Table 2. Bandgap of some solids
Material	$E_g$ (eV)
magnesium ditantalate	4.28
Ta5Ge3	0
FeTa3S6	0
Tl3TaS4	2.6